| Crystal | Eg (eV) |
|---|---|
| CaCuO₂ | 1.5 |
| CaAlSi | 0 |
| Ca₃SiO | 0.87 |
| Ca₅Mg₄(VO₄)₆ | 2.59 |